Tl2Sn(AsSe3)2 exhibits a gap of 1.08 eV. NaK3Sn3Se8 is a semiconductor with a gap of about 2.2 eV.